The conduction band of CsAgCl2 lies 4.17 eV above its valence band.

The band gap is 3.9 eV in Ag2Ta4O11, against 0.3 eV in AgBiTe2.

For Rb2AgPS4, Eg = 2.6 eV.